Consider Si₃N₄, which has a band gap of about 5.05 eV.

The valence and conduction bands of BaGa₂SiSe₆ are separated by around 2.88 eV.

NaAlSi has a band gap of 0 eV. It is a metal.

Na₄MgSi₂Se₆ is known to have a band gap of 2.85 eV.

CaAlSi is a metallic conductor, and has no band gap.

ScRuSi is a metal (E_g = 0 eV).

Cu₂SrSiS₄ is a wide-gap material. Its band gap is 3.04 eV.

B₆Si is a semiconductor. Its band gap is 0.5 eV.

Take the band gap of Ce₃Br(SiS₄)₂ to be 2.82 eV.

SnS1.2Se0.8 is known to have a band gap of around 1.71 eV.